Reported measurements

[experimental] CdAs2 (I4122, in the basal plane): hole mass = 0.346 m_e
[experimental] Cu2CoSnS2Se2 (I-42m, 4.2e+18 carriers per cm³, 298 K): hole mass = 0.42 m_e
[experimental] Pb0.9Sn0.1Se (Fm-3m, transverse, 4.2 K): hole mass = 0.013 m_e
[experimental] ZnS (P63mc, in the basal plane): hole mass = 0.49 m_e
[experimental] InAs (F-43m, zinc blende, heavy holes): hole mass = 0.57 m_e
[experimental] HfSe3 (P21/m, along b): hole mass = 0.27 m_e
[experimental] P (Cmce, few layer, 4 layers, black phosphorus (puckered honeycomb layers), along a, 4.5 K): hole mass = 0.9 m_e
[experimental] Pb0.84Sn0.16Se (Fm-3m, 4.2 K): hole mass = 0.004 m_e
[experimental] GaSe (P-6m2, epsilon (AB stacking), in the basal plane, 85 K): hole mass = 1.1 m_e